CoC2(SN)2
Band gap: 3.2 eV

cobalt diphosphide (CoP2)
Band gap: 0.34 eV